Band gap
- AgFeSe2: 0.23 eV
- AgPbSbS3: 1.5 eV
- AgBiO3: 0.87 eV
- Ba3In2Ag2Se2O5: 1.44 eV
- CsAgTeS3: 2.4 eV
- FeAgO2: 1.82 eV
- AgGaSe2: 1.8 eV
- NaAg2: 0 eV
- AgGaGe2Se6: 2.15 eV
- Ag2ZrF2(SeO3)2: 3.12 eV